It takes 2.5 eV to lift an electron across the band gap of As₂S₃. Rb₃Ta₂AsS₁₁ exhibits a band gap of 2.21 eV. Consider CeTmS₃, which has a band gap of 1.3 eV. Take the band gap of CsHfCuS₃ to be 1.7 eV. CuSbS₂'s band gap is 1.5 eV. The valence and conduction bands of RuS1.95 are separated by 1.36 eV. Ba₃Sc₂Cu₂S₂O₅ is characterized by a band gap of 3.27 eV. For Pb₂P₂S₆, the band gap is around 2.57 eV. Cs₂InP₂S₇ is characterized by a band gap of around 3.24 eV. CuSbPbS1.5Se1.5 is a semiconductor with a band gap of around 1.06 eV.